Sr₃SbN
Band gap: 1.15 eV

Cu2.95SbSe4
Band gap: 0.29 eV

TiIrSb
Band gap: 2.4 eV

In0.14Ga0.86Sb
Band gap: 0.55 eV

ScPdSb
Band gap: 0.23 eV

Sr3.00N0.92O0.060Sb1.00
Band gap: 1.15 eV